RbCl has a 8.29 eV energy gap.

For Cs₄PbCl₆, the energy gap is about 4.37 eV.

What is the energy gap of CeClO? It is 3.05 eV.

The conduction band of NaBi₃O₄Cl₂ lies 3.04 eV above its valence band.